Table 8. Forbidden gap of some solids
Material	E_g (eV)
Cd₂GaAgS₄	2.28
Ba₂CdTeO₆	3.3
Zn0.07Cd0.93S	2.5
CdAg	0
Cd₂Re₂O₇	0
Cd(SbO₃)₂	3.48
CdLa₂S₄	2.6
Cd3As1.32P0.68	0.23
Cd0.277Hg0.723Te	0.2
Sr₂CdGe₂OS₆	3.13